The band gap is 4.05 eV for Mg(SbO₃)₂, 2.97 eV for TiOF₂, 3.48 eV for Cd(SbO₃)₂, 4.32 eV for K₂Pb₃C₃O₉F₂, 4.0 eV for SrSn0.8Al0.2O3, 3.44 eV for Zn₂TiO₄, 4.25 eV for Pb₂MoO₅, 4.06 eV for MgWO₄, 0.9 eV for NaV₂O₅ and 4.0 eV for Sr₂WO₅.